UPd2Sn has no forbidden gap: it is a metal.

Bi2Pd has no forbidden gap: it is a metal.

For Pd16S7, the forbidden gap is zero.

With a forbidden gap of 0.08 eV, GdPdBi is a narrow-gap material.

LaPd3 is a metal ($E_g$ = 0 eV).

Take the forbidden gap of YPdBi to be 0.1 eV.

PdSb is a metal ($E_g$ = 0 eV).

Pd5Te has a forbidden gap of 0 eV. It is a metal.

ScPdSi is a metal, with no forbidden gap.

U2Pd2In has a forbidden gap of 0 eV. It is a metal.